The band gap in GeS2 amounts to approximately 3.4 eV. With a band gap of approximately 5.76 eV, CsGeB3O7 is an insulator. LaGe is a metal, with no band gap. The conduction band of BaGe2 lies 1.0 eV above its valence band.